Consider Al0.8Ga0.2Sb, which has a gap of 1.49 eV.

Cu2Ga2.4ZnS5.6 has a wider gap (2.3 eV) than gallium arsenide (GaAs) (1.42 eV).

It takes 2.55 eV to lift an electron across the gap of Ga4SnSe7.

Consider Ga0.2In1.8Se3, which has a gap of 1.98 eV.

The conduction band of GaAs0.4P0.6 lies around 2.1 eV above its valence band.

Eu2Ga3Ir has a gap of 0 eV. It is a metal.

Take the gap of gallium(III) fluoride (GaF3) to be 9.8 eV.

What is the gap of Ho3GaS6? It is about 3.03 eV.

FeGa5U is a metal (E_g = 0 eV).